The band gap is 0 eV for Ga3Zr5 and 0 eV for Zr5Pt3.